What is the band gap of SmTe? It is 0.63 eV.

For BaTeO3 (P21/m), the band gap is 3.7 eV.

Ca2CdTeO6 is a wide-gap material. Its band gap is 3.9 eV.

MoTe2's band gap is around 1.0 eV.

Li2TiTeO6's band gap is 3.67 eV.

Bi0.6Sb1.4Te3 exhibits a band gap of 0.18 eV.